Ca5As2(NH)2
Band-gap energy: 2.01 eV

C4H19Cs19Hg7N4Se19
Band-gap energy: 2.1 eV

CaSnN2
Band-gap energy: 2.3 eV

Mn3As2H26S8N10
Band-gap energy: 2.46 eV

V3AsN
Band-gap energy: 0 eV

hafnium(IV) nitride (Hf3N4)
Band-gap energy: 1.8 eV

strontium niobium oxynitride
Band-gap energy: 1.8 eV

magnesium silicon nitride
Band-gap energy: 5.6 eV

Zn2NCl
Band-gap energy: 3.21 eV

copper(I) nitride (Cu3N)
Band-gap energy: 1.75 eV